It takes 1.68 eV to lift an electron across the band gap of copper gallium selenide. For gallium phosphate (GaPO4), the band gap is about 7.1 eV. Take the band gap of Cs2Ga2Se5 to be approximately 2.08 eV. The band gap of GaTe0.65Se0.35 is 1.8 eV. FeBe2 is a metal ($E_g$ = 0 eV). The conduction band of BaFe2S3 lies 0.16 eV above its valence band.